Ag₂GeS₃ possesses a band gap of 1.98 eV. The band gap is 2.44 eV in Cs₂SnS₁₄, against 2.41 eV in Cu0.59Ga0.575Ge0.42S2. RuS1.92 is a semiconductor whose band gap is around 1.29 eV. CsZnAgS₂ (Eg = 2.12 eV) is a semiconductor. The band gap of Pu₃S₄ is around 0.5 eV. InSb₂S₄Cl is a semiconductor with a band gap of approximately 1.8 eV. Eg(bismuth disulfide (BiS₂)) = 1.1 eV. The band gap of SnS1.76Se0.24 is about 1.95 eV. How wide is the band gap in BaBiBS₄? It's 2.34 eV.